composition	unit cell (experimental)
C7H7NO3 (P21/c, 120 K)	b = 7.37 Å
C5H5GaI3N (P21/c, 123 K)	a = 23.845 Å, b = 8.523 Å, c = 22.345 Å
C15H15N3O2 (P-1, 120 K)	a = 8.252 Å, b = 8.511 Å, c = 11.23 Å
Ca9Zn4.09Bi9 (Pbam, 120 K)	c = 4.634 Å
Mo0.86Pt0.14 (Im-3m)	a = 3.143 Å
ZrCuSn (Pnma)	b = 4.368 Å, c = 7.679 Å
BaZrS3 (Pnma, distorted perovskite (GdFeO3 type), Pnma setting, 100 K)	a = 7.056 Å, b = 9.962 Å, c = 6.996 Å
TaAs (I41md, powder, tetragonal NbAs-type, 300 K)	a = 3.437 Å, c = 11.646 Å
Ho3Al2Ni6 (Im-3m)	a = 8.888 Å, 15.96 Å³ per atom
Cr0.9V0.1O2 (P42/mnm)	a = 4.443 Å, c = 2.904 Å
LaNiO3 (R-3c, powder)	a = 5.46 Å, c = 13.19 Å
FeF2 (P42/mnm)	c = 3.31 Å
KNbO3 (Pm, nanostructure, 298 K)	a = 4.046 Å
Cu5Sn2S7 (C2, 293 K)	19.59 Å³ per atom
Co2Ni0.4Al0.6O4 (Fd-3m, nanostructure)	a = 8.059 Å
Al0.14Ga1.86O3 (R-3c)	a = 4.959 Å, c = 13.429 Å